How wide is the band gap in Hf2Se3S? It's around 1.35 eV. For CdLa2S4, the band gap is 2.6 eV.